It takes 2.05 eV to lift an electron across the band gap of Cs₃Bi₂I₆Br₃. Another example is cesium sodium iron chloride, with a band gap of about 2.07 eV.